Li2GeTeO6 has a band gap of about 4.65 eV.

Pt3Te4 has a band gap of 0 eV. It is a metal.